Consider BaBi₄Ti₄O₁₅, which has a gap of approximately 3.3 eV. ZrTiO₄ is known to have a gap of 3.65 eV.